Researchers measured YbClO (R-3m, powder) and found that its unit cell is a = 3.725 Å, c = 27.84 Å.
When Er (P63/mmc, 293 K) is measured, the unit cell is a = 3.559 Å, c = 5.585 Å.
Researchers measured C16H20NS (P-1, 100 K) and found that its unit cell is 9.28 Å³ per atom.
Researchers measured TaCrB4 (P6/mmm) and found that its unit cell is a = 3.025 Å, c = 3.21 Å.
Researchers measured Sn0.92Mg0.08O2 (P42/mnm) and found that its unit cell is a = 4.727 Å, c = 3.18 Å.
When Ce5Sn3 (I4/mcm) is measured, the unit cell is a = 12.582 Å, c = 6.202 Å, 30.68 Å³ per atom.
When FeC2N4H2 (Pnnm, 293 K) is measured, the unit cell is a = 6.665 Å, b = 8.792 Å, c = 3.33 Å, 10.84 Å³ per atom.
When NaCu4As3O12 (C2/c) is measured, the unit cell is 12.02 Å³ per atom.
When C2H5O2N (P1, 100 K) is measured, the unit cell is 7.68 Å³ per atom.
Researchers measured ErCr(BO3)2 (R-3, powder, dolomite-type, hexagonal setting, 300 K) and found that its unit cell is a = 4.759 Å, c = 15.49 Å.
When Al1.977Fe0.028Si0.995O5 (Pnma, 300 K) is measured, the unit cell is b = 5.775 Å.
When BaAuMg (Pnma) is measured, the unit cell is b = 4.677 Å.